Cs2SnCl2.35Br3.65 exhibits a gap of around 3.4 eV.

With a gap of around 3.1 eV, cesium molybdenyl iodate (CsMoO3(IO3)) is a wide-gap material.